The energy gap of BaCeCuS₃ is 1.8 eV. For EuCu₂SiS₄, the energy gap is around 2.36 eV. LaCu₆ is metallic, so its energy gap is 0 eV. Consider CuBi₂O₄, which has an energy gap of around 1.75 eV. The valence and conduction bands of Cu₂GeSe₃ are separated by 0.78 eV. For CuSSe, the energy gap is zero. CsCu₂Br₃ possesses an energy gap of about 3.89 eV. The accepted value for the energy gap of Cu1.95Zn1.1Sn0.96Se4 is 1.01 eV. CuTe₂ is a metallic conductor, and has no energy gap. $E_g$(CuAlS₂) = 3.5 eV.